TaSi2 (P6422) by measurement -> elastic constant C11 375.3 GPa
Al (Fm-3m, face-centred cubic) by measurement -> elastic constant C11 107 GPa